Q: What static permittivity has been measured for CuB2O4 (I-42d, ceramic, tetragonal, 293 K)?
A: 5.3.

Task: give the experimental result for KCoF3 (Pm-3m).
Answer: static permittivity 7

Q: What static permittivity has been measured for Zn2GeO4 (R-3, polycrystal)?
A: 7.

Q: What static permittivity has been measured for Y3Sc2Ga3O12 (Ia-3d)?
A: 13.

Q: What static permittivity has been measured for Te (P3221, in the basal plane)?
A: 33.

Task: give the experimental result for NaNiF3 (Pnma, along b, 295 K).
Answer: static permittivity 7.9

Q: What static permittivity has been measured for LiTa3(Bi2O7)2 (C2/c, polycrystal, 97.6% dense)?
A: 65.

Q: What static permittivity has been measured for BaTiO3 (P4mm, in the basal plane, 298 K)?
A: 4400.

Q: What static permittivity has been measured for ZnS (F-43m, 300 K)?
A: 8.4.

Q: What static permittivity has been measured for Sr2ZnSi2O7 (P-421m, by microwave measurement, on a polycrystal)?
A: 8.5.

Q: What static permittivity has been measured for LiZnVO4 (R-3)?
A: 7.6.

Task: give the experimental result for Y2SiO5 (C2/c, middle principal value).
Answer: static permittivity 11

Task: give the experimental result for MgTiO3 (R-3).
Answer: static permittivity 18

Q: What static permittivity has been measured for BaTi2O5 (C2, along a)?
A: 140.

Q: What static permittivity has been measured for Bi2Se3 (R-3m, rhombohedral layered (tetradymite type), in the basal plane, 300 K)?
A: 100.

Task: give the experimental result for Ca2ZnSi2O7 (P-421m, in the basal plane).
Answer: static permittivity 12

Q: What static permittivity has been measured for BaZrO3 (Pm-3m, film, 298.15 K)?
A: 45.

Task: give the experimental result for Ca2ZnSi2O7 (P-421m, along c).
Answer: static permittivity 8.2

Task: give the experimental result for SiO2 (P3221, along c).
Answer: static permittivity 4.6

Task: give the experimental result for Ga2O3 (C2/m, along c, by terahertz ellipsometry, on a single crystal).
Answer: static permittivity 12

Q: What static permittivity has been measured for Ba2YNbCe0.016O6.032 (Fm-3m)?
A: 37.

Q: What static permittivity has been measured for CaNdGa3O7 (P-421m, in the basal plane, 295 K)?
A: 17.

Q: What static permittivity has been measured for Sr9Ce2Ti12O36 (R-3c, ceramic, trigonal tilted perovskite, A-site deficient, 30 K)?
A: 240.

Task: give the experimental result for KTa0.999Nb0.001O3 (Pm-3m).
Answer: static permittivity 239